The forbidden gap is 1.21 eV for YMn2O5, 0 eV for IrMn3, 0.7 eV for Mn15Si26 and 1.66 eV for Cd0.95Mn0.05Te.